Rh3La7 is a metal, with no band gap. For ErB4Rh4, the band gap is zero. NpRh3 is metallic, so its band gap is 0 eV. Rh3Y7 is a metallic conductor, and has no band gap. RhSe3 is known to have a band gap of approximately 0.7 eV. The band gap of CeRh is 0 eV, as it is metallic.